Table 6. Bandgap of some solids
Material	E_g (eV)
Cu6Si6O24H12	3.8
CuNb2O6	1.9